Laboratory data

- ZnO (P63mc, film): Position of the (002) X-ray peak of a sputtered ZnO film with 8.1 at% Ta, as Ta/(Ta+Zn), down from 34.26 degrees in the undoped film: the c axis lengthens as Ta is added. No second phase is seen, but the authors think much of the Ta at this level is interstitial or at grain boundaries: value (experimental) 33.34 degrees 2θ (Cu Kα)